Table 3. Bandgap of some solids
Material	Eg (eV)
zinc indium telluride (ZnIn₂Te₄)	1.4
CsTe₂O₆	1.36
CuIn₅Te₈	0.94
UTeO	0
Cr₂Ge₂Te₆	0.6
Ba₃GeTeS₄	2.5
CsZnHoTe₃	2.12
gallium monotelluride	1.66
TeI (α)	1.32
AgTe	0.73